LiGe2N3 is characterized by a forbidden gap of 4.16 eV. Hf3Ge is a metallic conductor, and has no forbidden gap.